Table 2. Bandgap of some solids
Material	$E_g$ (eV)
LaIrSi3	0
CeRuSiH	0
tristrontium magnesium disilicate (Sr3MgSi2O8)	5.96
rhenium monosilicide (ReSi)	0
Ce2Re3Si5	0
magnesium silicon phosphide (MgSiP2)	2.03
Na2Ga2SiS6	3.93
silicon (Si)	1.12
EuIr2Si2	0
manganese silicon nitride	3.5